The band gap is 5.47 eV for Li₂MgGeO₄, 1.57 eV for Cu2GeS2.4Se0.6, 0 eV for Hf₅Ge₃ and 0 eV for Nb₃Ge.